Experimental results

[lab-measured] Cu (Fm-3m, powder, 823 K): Partial molar Gibbs free energy of In (RT ln of its activity, including the ideal mixing entropy) in fcc Cu with 5 at.% In at 823 K, per mole of In, relative to liquid In (negative means dissolving is favourable): value = -23810 J/mol